What is the band gap of Ge7Ir3? It has none, as it is a metal. Another example is Ge2SeS, with a band gap of 1.28 eV. Ge0.914Sn0.086 has a 0.59 eV band gap. Take the band gap of CuLa3GeSe7 to be 2.0 eV.